In2S3
Band gap: 2.0 eV

C14H8S2
Band gap: 3.25 eV

ZnTm2S4
Band gap: 3.6 eV

Tl2SiS3
Band gap: 2.6 eV

Pb14As6S23
Band gap: 1.38 eV

Na6ZnS4
Band gap: 3.47 eV